What is the band gap of Na2BaSnS4? It is around 3.27 eV. Cs2HgSn3Se8 is a semiconductor whose band gap is 1.96 eV. Take the band gap of SnSe0.9Te0.1 to be about 0.76 eV. The band gap of CoSn3 is 0 eV, as it is metallic. SnCu5 is metallic, so its band gap is 0 eV. BaHgSnSe4 exhibits a band gap of around 1.98 eV. BaHgSnS4 has a 2.77 eV band gap. Take the band gap of Si0.068Ge0.916Sn0.016 to be 0.71 eV. La2SnSe5 is a semiconductor with a band gap of 1.65 eV. What is the band gap of rubidium hexachlorostannate? It is 4.42 eV.